SnS1.88Se0.12 is a semiconductor. Its band gap is around 2.01 eV.

AuSn has no band gap: it is a metal.

FeSn has a band gap of 0 eV. It is a metal.

Ca2SnS4 is a semiconductor. Its band gap is 2.32 eV.